Reported measurements

compound, source, Vickers hardness [GPa]
ZrB12 (Fm-3m), experimental, 27.9